Table 4. Band gap of some solids
Material	Eg (eV)
Ce3Al11	0
LiAlB14	1.82
Al10V	0
AlTh2	0
PrV2Al20	0
AlAu4	0
Li5AlSe4	3.65
Al	0
Er2Al3Si2	0
Sr3AlSb3	0.7